The band gap is 2.15 eV for LiVCuO4 and 5.05 eV for Ca2SnO4.